formula & method & saturation moment per atom [μB] \\
\hline
Tm2Co12As7 (P63/m, powder, 1.8 K) & experiment & 0.6952 \\
Ni3Fe (Pm-3m) & experiment & 1.183 \\
PrCo4Al (P6/mmm, 4 K) & experiment & 1.033 \\
GdMnSi (P4/nmm) & experiment & 1.667 \\
SrRuO3 (Pnma, film, orthorhombic perovskite, 5 K) & experiment & 0.3 \\
TmBRh3 (Pm-3m, polycrystal, 2 K) & experiment & 1.16 \\
Mn3SnC (Pm-3m, powder, cubic antiperovskite, 5 K) & experiment & 0.234 \\
Fe2MnGe (P63/mmc, hexagonal DO19, 5 K) & experiment & 1.255 \\
Ba2La2CoW2O12 (R-3, powder, 1.8 K) & experiment & 0.1105 \\
FePd3 (Pm-3m) & experiment & 1.09 \\
FeNi2 (Fm-3m, 2 K) & experiment & 1.444 \\
Fe3Se4 (C2/m) & experiment & 0.09857 \\
ErTiFe11 (I4/mmm, 5 K) & experiment & 0.7538 \\
CoMnCrAl (Fm-3m, 5 K) & experiment & 0.225 \\
UCoGe (Pnma, orthorhombic TiNiSi-type) & experiment & 0.01 \\
La0.74Sr0.26MnO3 (R-3c, film, 20 nm, perovskite, 5 K) & experiment & 0.6 \\
V0.8Cr0.2S1.5 (C2/m, 5 K) & experiment & 0.0072 \\
Co19.77Mn3.23B6 (Fm-3m, 6 K) & experiment & 0.6276 \\
NaYbO2 (R-3m, powder, 0.47 K) & experiment & 0.34 \\
HoCo2Ge2 (I4/mmm, along c, 1.85 K) & experiment & 1.78 \\
MnFe2Al (Fm-3m, 2 K) & experiment & 0.3425 \\
TaAlCo2 (Fm-3m) & experiment & 0.375 \\
FeGa2.59Ge0.41 (P42/mnm) & experiment & 0.0675 \\
GdPtMg (P-62m) & experiment & 2.407 \\
EuIrAl4Si2 (P4/mmm, tetragonal ordered KCu4S3-type, 2 K) & experiment & 0.875 \\
YTiO3 (Pnma) & experiment & 0.166 \\
Fe4MnPB2 (I4/mcm, tetragonal Cr5B3 type, 5 K) & experiment & 0.9387 \\